Some typical values of the band gap are 0 eV for CeInCu₂, 1.51 eV for CdIn₂Se₄ (α), 1.9 eV for InS, 1.78 eV for CsCdInTe₃, 0 eV for Ce₃In, 1.99 eV for Li₃InP₂, 0.48 eV for In₄Te₃, 4.43 eV for In₂Ge₂O₇, 4.64 eV for Ba₂In₂Si₃O₁₀S and 0 eV for In.